{"formula": "Ni (Fm-3m)", "source": "experimental", "elastic constant C44 [GPa]": 123}
{"formula": "Al0.8Co6.32W0.88 (Pm-3m, 5 K)", "source": "experimental", "elastic constant C44 [GPa]": 162}
{"formula": "CeB6 (Pm-3m)", "source": "experimental", "elastic constant C44 [GPa]": 78}
{"formula": "HfV2 (Fd-3m, 200 K)", "source": "experimental", "elastic constant C44 [GPa]": 17}
{"formula": "UCoAl (P-62m, hexagonal ZrNiAl-type, 200 K)", "source": "experimental", "elastic constant C44 [GPa]": 63.5}
{"formula": "MnCO3 (R-3c)", "source": "experimental", "elastic constant C44 [GPa]": 44.5}
{"formula": "MgAl2O4 (Fd-3m, 295 K)", "source": "experimental", "elastic constant C44 [GPa]": 155}
{"formula": "ZrN (Fm-3m, 295 K)", "source": "experimental", "elastic constant C44 [GPa]": 138}
{"formula": "Nb3Sn (Pm-3n, 300 K)", "source": "experimental", "elastic constant C44 [GPa]": 39.6}
{"formula": "ZrW2O8 (P213, alpha, cubic, 300 K)", "source": "experimental", "elastic constant C44 [GPa]": 26.2}
{"formula": "HgCl (I4/mmm)", "source": "experimental", "elastic constant C44 [GPa]": 8.5}
{"formula": "Al1.08Pt2.92 (Pm-3m, 300 K)", "source": "experimental", "elastic constant C44 [GPa]": 117}
{"formula": "AgGaSe2 (I-42d)", "source": "experimental", "elastic constant C44 [GPa]": 21.2}
{"formula": "N2 (P63/mmc, 63 K)", "source": "experimental", "elastic constant C44 [GPa]": 0.32}
{"formula": "KClO4 (Pnma)", "source": "experimental", "elastic constant C44 [GPa]": 6.2}
{"formula": "TiO2 (P42/mnm, 300 K)", "source": "experimental", "elastic constant C44 [GPa]": 123.8}
{"formula": "CdS (P63mc)", "source": "experimental", "elastic constant C44 [GPa]": 14.89}
{"formula": "Ag0.98Au0.02 (Fm-3m)", "source": "experimental", "elastic constant C44 [GPa]": 46.9}
{"formula": "Cu0.972Au0.028 (Fm-3m)", "source": "experimental", "elastic constant C44 [GPa]": 73.9}
{"formula": "SrTiO3 (Pm-3m, cubic perovskite, 295 K)", "source": "experimental", "elastic constant C44 [GPa]": 120.8}
{"formula": "Pt (Fm-3m, 0 K)", "source": "experimental", "elastic constant C44 [GPa]": 77}
{"formula": "AlN (P63mc, 300 K)", "source": "experimental", "elastic constant C44 [GPa]": 124.6}
{"formula": "SrF2 (Fm-3m, 300 K)", "source": "experimental", "elastic constant C44 [GPa]": 31.87}
{"formula": "CrCoNi (Fm-3m)", "source": "experimental", "elastic constant C44 [GPa]": 142}